Bandgap
- Cs₂CdGe₃Se₈: 2.49 eV
- CsInSn₂Se₆: 1.78 eV
- CsTl0.84Cl3: 2.5 eV
- Cs₂CdSn₃Se₈: 2.16 eV
- K₂CsSb: 1.0 eV
- CsDyZnS₃: 3.84 eV